Table 4. Gap of some solids
Material	$E_g$ (eV)
cadmium iron oxide	2.3
FeGa2.724Al0.276	0.42
Ca2FeClO3	2.19
Al8Fe4Np	0